Sb0.4Bi0.6SeI
Band-gap energy: 1.34 eV

silver antimony sulfide
Band-gap energy: 1.72 eV